Laboratory data

formula & method & ordered moment [μB] \\
\hline
Co2Cr0.6Fe0.4Al (Fm-3m, L2_1 Heusler, partly disordered, for Co) & experiment & 1.1 \\
Fe2SiSe4 (Pnma, powder, olivine-type orthorhombic, for Fe, 80 K) & experiment & 4 \\
Ho3ScO6 (R-3, with some scandium missing, at 1.6 K, by neutron diffraction, on a powder, for Ho) & experiment & 7.2 \\
NiO (Fm-3m, rocksalt (cubic), antiferromagnetic, for Ni) & experiment & 1.8 \\
Tb3Co11B4 (P6/mmm, for Tb) & experiment & 8.5 \\
Sr2DyRuO6 (P21/c, at a low temperature, by neutron diffraction, on a powder, for Ru) & experiment & 1.9 \\
HoFe9Mo3 (I4/mmm, for Fe, 6 K) & experiment & 0.5 \\
CaV2O4 (Pnma, powder, CaFe2O4 type, for V, 4.2 K) & experiment & 1.1 \\